The accepted value for the band gap of TeI (α) is 1.32 eV. Take the band gap of Cr2Ge2Te6 to be around 0.6 eV. Mo0.5Tc0.5 has a band gap of 0 eV. It is a metal. Tc3Mo is a metallic conductor, and has no band gap. What is the band gap of Be22Tc? It has none, as it is a metal. What is the band gap of Tc? It has none, as it is a metal. Tc3W2 is a metallic conductor, and has no band gap. ThTc2 is a metal (E_g = 0 eV). Tb4Ti(SeO)4's band gap is 0.33 eV. The conduction band of KTbSe4 lies around 1.65 eV above its valence band.